| Compound | Band-gap energy (eV) |
|---|---|
| Cu2GeS0.6Se2.4 | 1.07 |
| Cu2Ga4Te7 | 1.04 |